Consider BiB2O4F, which has a band gap of 4.43 eV. It takes approximately 10.3 eV to lift an electron across the band gap of rubidium fluoride (RbF).